Rb3Bi2Br9
Bandgap: 2.62 eV

RbHfCuS3
Bandgap: 1.7 eV

Rb3Na(MoO4)2
Bandgap: 4.84 eV

Rb2Hg6S7
Bandgap: 1.55 eV

Rb2PtI6
Bandgap: 1.33 eV

Re2Y
Bandgap: 0 eV